$E_g$(InN) = 0.7 eV. The band gap of Hg7InS6Cl5 is around 2.54 eV. CuGa0.95In0.05Se2 is a semiconductor. Its band gap is around 1.65 eV. CsInSn2Se6 has a 1.78 eV band gap. AgIn5Se8 has a band gap of around 1.1 eV. It takes 1.21 eV to lift an electron across the band gap of TlInSe2.